Measured properties

## VSe2 (P-3m1, 1T, 300 K)
Measured results
unit cell: a = 3.354 Å, c = 6.097 Å

## LuCu3Mn4O12 (Im-3, 295 K)
Measured results
unit cell: a = 7.241 Å

## Lu2TiAl3 (R-3m, powder, 295 K)
Measured results
unit cell: a = 5.584 Å

## Ba0.2Sr0.8MoO4 (I41/a)
Measured results
unit cell: c = 12.18 Å

## Ce0.9789Pr0.0211O2 (Fm-3m, nanostructure)
Measured results
unit cell: a = 5.421 Å

## Ga0.47Cu3.53(OH)6Cl2 (R-3m, herbertsmithite type, rhombohedral, hexagonal setting)
Measured results
unit cell: a = 6.835 Å, c = 13.959 Å

## Cs2UO2Cl4 (C2/m, 100 K)
Measured results
unit cell: a = 11.829 Å, b = 7.648 Å, c = 5.781 Å

## C7H9AuCl2N (C2/m, 298 K)
Measured results
unit cell: 11.88 Å³ per atom

## Bi26Mo10O69 (P-1, 100 K)
Measured results
unit cell: 15.62 Å³ per atom

## BeCu (Pm-3m)
Measured results
unit cell: a = 2.698 Å, 9.82 Å³ per atom

## NaH5C6PO3 (C2/c, 110 K)
Measured results
unit cell: 10.45 Å³ per atom

## Sn2SI2 (Pnma)
Measured results
unit cell: a = 17.475 Å, b = 4.412 Å, c = 25.39 Å, 32.63 Å³ per atom